Measured properties

- HgGa2Se4 (I-4, powder): unit cell (experimental) a = 5.711 Å, c = 10.814 Å
- Sr2ErReO6 (P21/c, powder): unit cell (experimental) b = 5.806 Å
- Ni2InSbO6 (R3, powder, trigonal corundum-related Ni3TeO6 type, hexagonal setting, 295 K): unit cell (experimental) a = 5.217 Å, c = 14.017 Å
- TeCl4 (C2/c): unit cell (experimental) 30.23 Å³ per atom
- Sn (I41/amd, powder, beta-Sn, tetragonal): unit cell (experimental) a = 5.83 Å, c = 3.182 Å
- Cu2Zn0.6Mg0.4SnS4 (I-4, film): unit cell (experimental) a = 5.434 Å, c = 10.929 Å
- Mo4V2Al3C3 (P63/mmc): unit cell (experimental) a = 2.97 Å, c = 13.34 Å
- ScVO3 (Pnma, 295 K): unit cell (experimental) a = 5.401 Å, b = 7.501 Å, c = 5.071 Å
- K3IO (Pm-3m): unit cell (experimental) a = 5.283 Å
- Ba0.5Sr0.5Ti0.6Zr0.4O3 (Pm-3m): unit cell (experimental) a = 4.048 Å
- PrSn3 (Pm-3m): unit cell (experimental) a = 4.725 Å, 26.37 Å³ per atom
- Cs4CoWC8N8Cl3 (P21/c, 93 K): unit cell (experimental) 21.32 Å³ per atom
- Cr (Im-3m, body-centered cubic, paramagnetic, 333 K): unit cell (experimental) a = 2.886 Å
- FeWO4 (P2/c, powder): unit cell (experimental) a = 4.742 Å, b = 5.722 Å, c = 4.971 Å
- Na2Mn3O7 (P-1): unit cell (experimental) 11.43 Å³ per atom
- NiP3 (Im-3): unit cell (experimental) a = 7.816 Å